Cu1.95Zn1.00Ge0.37Si0.64Se4 exhibits a band gap of 1.78 eV.

Ti0.96Cu0.04O2 has a wider band gap (3.06 eV) than Ag1.5Cu1.5PS4 (2.37 eV).

The band gap in lanthanum copper oxytelluride (LaCuOTe) amounts to around 2.31 eV.

Nb₈Cu₂O₂₁ is a semiconductor. Its band gap is 1.65 eV.

How wide is the band gap in BaCu₃GaS₄? It's 2.2 eV.

Na₃Cu₄S₄ is a metal, with no band gap.

Cuprous chloride (CuCl) is known to have a band gap of 3.4 eV.

Cs₄CuSb₂Cl₁₂ is a semiconductor whose band gap is around 1.0 eV.

Cuprous telluride (Cu₂Te) has a band gap of around 1.04 eV.